BiGdO3 ($E_g$ = 2.25 eV) is a semiconductor.

Cu3TiO4 possesses an energy gap of 2.15 eV.

Gd2O3 possesses an energy gap of 5.3 eV.

The conduction band of NaNO2 lies around 3.14 eV above its valence band.

For Cu2PbO2, the energy gap is 1.7 eV.

CuFeO2 is a semiconductor. Its energy gap is 1.5 eV.